BaBi₂Nb₂O₉ has a wider bandgap (3.3 eV) than Sr₃Ge₂O₄Se₃ (2.96 eV). Consider CsZr0.5W1.5O6, which has a bandgap of 3.5 eV. For DyOCl, Eg = 5.72 eV.